SrPdGe3
Band gap: 0 eV

Sr2CaTeO6
Band gap: 3.75 eV

SrCdSnSe4
Band gap: 1.54 eV

SrHgGeSe4
Band gap: 2.42 eV

Cu2SrGeS4
Band gap: 2.8 eV

Li3SrMnN3
Band gap: 1.11 eV